Co₃Th₇ is a metal, with no energy gap.

What is the energy gap of ThAsSe? It has none, as it is a metal.

Th₃As₄ has a 0.43 eV energy gap.

CuBaSiTe₃ is known to have an energy gap of approximately 1.65 eV.